SrPd2Sb2 is a metal, with no band gap.

ScPdGe is a metallic conductor, and has no band gap.

Take the band gap of potassium tetrachloropalladate to be about 1.83 eV.

PdTh2 has a band gap of 0 eV. It is a metal.

CuPd has a band gap of 0 eV. It is a metal.

Eg(Pb7Bi4Se13) = 0.29 eV.

Take the band gap of lead(II) selenite to be 3.17 eV.

It takes 1.26 eV to lift an electron across the band gap of La2PbSe4.

AgPbSbS3 is characterized by a band gap of 1.5 eV.

PbTe0.65Se0.35 is a narrow-gap material whose band gap is about 0.3 eV.